Values from experiment

Ca7Tl3N2 (Cmmm) by measurement -> unit cell a = 4.9 Å, b = 24.76 Å, c = 4.88 Å, 24.67 Å³ per atom
Ag0.788Sb0.788Cd0.424S2 (C2/c, 295 K) by measurement -> unit cell b = 4.406 Å
RbZn2BBr2O3 (R32, 293 K) by measurement -> unit cell a = 4.982 Å, c = 29.2 Å
MgH2C2O4 (P21/c, 100 K) by measurement -> unit cell 15.09 Å³ per atom